Bi2O2(OH)(NO3) is characterized by a gap of 3.24 eV.

How wide is the gap in RbH? It's 4.91 eV.

For Ba1.764H2.529I, the gap is approximately 3.1 eV.

LaH2 is a metal (Eg = 0 eV).

H2 is known to have a gap of about 15.0 eV.

C20H6F12N2S2 is known to have a gap of 2.91 eV.